Eg(BaTi4O9) = 3.7 eV.

Another example is BaBrI, with a band gap of 5.58 eV.

The band gap is 4.2 eV in Ba2ScSbO6, against 1.0 eV in BaGe2.

Ba8Si46 has a band gap of 0 eV. It is a metal.

For BaTiSe3, the band gap is around 0.2 eV.